Experimental results

| compound | value [K], measured |
|---|---|
| NaHO (P21/m): Temperature at ambient pressure at which orthorhombic Cmcm NaOH changes to monoclinic P21/m NaOH on heating, with a very small enthalpy of transition (only a bend in the DTA curve) | 518 |